Band gap
- RbTaGeS₅: 1.92 eV
- Rb1.54Cu0.77Ti7.23O16: 2.35 eV